For Ru2Ge3 (high-temperature), the energy gap is 0.34 eV.

YB2Ru3 is a metal, with no energy gap.

For ruthenium diselenide (RuSe2), $E_g$ = 0.9 eV.

Cr3Ru is a metal ($E_g$ = 0 eV).